C22H22N2O2S2 is known to have a bandgap of around 2.73 eV.

C22H14 (P-1) is characterized by a bandgap of 1.78 eV.

Consider Na2H3C3N3O4, which has a bandgap of approximately 5.06 eV.

It takes 2.74 eV to lift an electron across the bandgap of C24H26N2O2S2.

What is the bandgap of C5H6IN3O2? It is approximately 2.53 eV.

With a bandgap of 2.0 eV, Mg2CoH5 is a semiconductor.

What is the bandgap of YH3? It is 2.45 eV.

Bi2O2(OH)(NO3) is a wide-gap material whose bandgap is approximately 3.24 eV.

The conduction band of C8H22N2OBi2I8 lies around 1.91 eV above its valence band.

For AgH3C4IN, the bandgap is 2.92 eV.